With an energy gap of 2.92 eV, AgH3C4IN is a semiconductor. Consider AgBiO3, which has an energy gap of 0.87 eV. Consider AgCrSe2, which has an energy gap of 0.5 eV. $E_g$(Ag0.5Ga0.5Ge0.5Se2) = 1.86 eV.